Table 3. Band gap of some solids
Material	$E_g$ (eV)
Na2BaSnS4	3.27
BaHf0.057Zr0.943S3	1.87
Sr2ZnCu2(SO)2	2.7
BaHf0.365Zr0.635S3	1.89